Some typical values of the band-gap energy are 1.33 eV for CuBiSeCl2 and 0.88 eV for Cu3AsSe4 (I-42m).